| Compound | Forbidden gap (eV) |
|---|---|
| ErMnO3 | 1.6 |
| CsZn0.25W1.75O6 | 3.5 |